Experimental results

As measured, Co1.8Sn (P63/mmc, 10 K) is found to have a saturation moment per atom of 0.19 μB.

YbOCl (R-3m, layered trigonal R-3m, in the basal plane, 1.8 K) was studied experimentally, and its saturation moment per atom equals 0.57 μB.

Fe2MnSi0.75Al0.25 (Fm-3m, 50 K) was studied experimentally, and its saturation moment per atom equals 0.61 μB.

GdCo2Zn20 (Fd-3m, cubic CeCr2Al20 type, 1.85 K) was studied experimentally, and its saturation moment per atom equals 0.32 μB.

Co1.75Mn0.25FeGe (Fm-3m, 5 K) was studied experimentally, and its saturation moment per atom equals 1.4 μB.

Ba2NiOsO6 (P-3m1, powder, 5 K) was studied experimentally, and its saturation moment per atom equals 0.071 μB.

UAlPt (P-62m) was studied experimentally, and its saturation moment per atom equals 0.46 μB.

Cr0.25Pt0.75 (Pm-3m) was studied experimentally, and its saturation moment per atom equals 0.63 μB.

Fe0.25Pt0.75 (Fm-3m, 4.2 K) was studied experimentally, and its saturation moment per atom equals 0.94 μB.

EuPtAs (I41md, tetragonal LaPtSi-type, 2 K) was studied experimentally, and its saturation moment per atom equals 2.3 μB.

ErTi2Ga4 (I4/mmm) was studied experimentally, and its saturation moment per atom equals 1.3 μB.

As measured, CeCoGe3 (I4mm, along c) is found to have a saturation moment per atom of 0.086 μB.